The band gap is 0.7 eV for lithium bismuthide and 0.9 eV for bismuth manganese trioxide (BiMnO₃).